Measured properties

Q: What unit cell has been measured for C10H8N2O2S (P-1)?
A: a = 4.564 Å, b = 7.049 Å, c = 15.476 Å.

Task: give the experimental result for CeRuGe (P4/nmm, polycrystal).
Answer: unit cell a = 4.287 Å, c = 6.889 Å

Q: What unit cell has been measured for TePd (P63/mmc)?
A: a = 4.152 Å, c = 5.672 Å, 21.17 Å³ per atom.

Task: give the experimental result for C17H19ClN2O3 (C2, 298 K).
Answer: unit cell 9.49 Å³ per atom

Q: What unit cell has been measured for Cr4Ru (Im-3m)?
A: a = 2.91 Å.

Q: What unit cell has been measured for EuPH5CO7 (P-1, 296 K)?
A: 10.88 Å³ per atom.

Task: give the experimental result for La0.9Bi0.1FeO3 (Pnma, ceramic, orthorhombic perovskite, Pbnm setting).
Answer: unit cell a = 5.55 Å, b = 5.565 Å, c = 7.854 Å

Task: give the experimental result for Ba2IrO4 (I4/mmm, K2NiF4-type layered perovskite, tetragonal).
Answer: unit cell a = 4.03 Å, c = 13.333 Å